Table 6. Band-gap energy of some solids
Material	$E_g$ (eV)
La₅Ge₃	0
Na₈Sn₂(Ge₂S₆)₂	2.06
Co₂GeO₄	3.16
Fe₂Ge₂Yb	0
Y6Ge2.5S14	1.71
K₂Cu₂GeS₄	2.3
BaCdGeSe₄	1.77
Tl₄GeSe₄	1.6
Rb₄GeP₄S₁₂	3.0
GeS0.46Se0.54	1.36